Li0.031Ni0.969O is characterized by a band gap of 3.84 eV. Li₂BaSnS₄ is characterized by a band gap of about 3.07 eV.